| Material | Forbidden gap (eV) |
|---|---|
| Ti5Ge3 | 0 |
| Ca3GeO | 0.8 |
| Cu7GeSe5I | 1.37 |
| Cu2GeS1.8Se1.2 | 1.43 |